HoNi0.92Sb ($E_g$ = 0.15 eV) is a narrow-gap material. FeNi2Se4 is a metallic conductor, and has no band gap. What is the band gap of Ni3TeO6? It is about 2.6 eV. LaNiAsO has no band gap: it is a metal. LaNi4Cu is metallic, so its band gap is 0 eV. It takes around 3.76 eV to lift an electron across the band gap of Sr2Ni0.8Zn0.2TeO6.